{"formula": "FeTe2 (Pnnm, nanostructure)", "source": "experimental", "unit cell": "a = 5.26 Å, b = 6.26 Å, c = 3.87 Å"}
{"formula": "YbMn2Sb2 (P-3m1)", "source": "experimental", "unit cell": "a = 4.53 Å, c = 7.45 Å"}
{"formula": "Ca3NdMn2O8 (Fmm2)", "source": "experimental", "unit cell": "a = 5.38 Å, b = 5.37 Å, c = 11.81 Å"}
{"formula": "PH4O4 (Pccn)", "source": "experimental", "unit cell": "a = 6.56 Å, b = 11.63 Å, c = 9.46 Å, 10.0 Å³ per atom"}